What is the band gap of Mo₅Ge₃? It has none, as it is a metal. Mo is a metal, with no band gap. Y₂Mo₄O₁₅ exhibits a band gap of 3.5 eV. The valence and conduction bands of MoWS₄ are separated by 1.4 eV. The band gap in YMoB₄ amounts to around 0.28 eV. For Mo₄P₃, the band gap is zero. Gd₂MoO₆ exhibits a band gap of 3.28 eV. Bi2Mo0.94W0.06O6 has a 2.56 eV band gap. For MoAl₃, the band gap is zero. For Tl₂Mo₆Se₆, the band gap is zero.